Ta₂O₅ is known to have a band gap of 4.0 eV.

With a band gap of about 1.65 eV, ThSeO is a semiconductor.

Another example is PrZnAsO, with a band gap of 1.9 eV.

LaVO₄ is characterized by a band gap of approximately 3.5 eV.